Chromium antimonide is a metal (E_g = 0 eV). La2CrO6 exhibits a band gap of 2.39 eV.